Table 3. Band gap of some solids
Material	Eg (eV)
Na2Ta4O11	4.3
LaOBiS2	1.0